| Material | Band-gap energy (eV) |
|---|---|
| UPtGa5 | 0 |
| UCoGe | 0 |
| UPt4Au | 0 |
| Pd2SnU2 | 0 |
| AlPtU | 0 |
| UAu2In | 0 |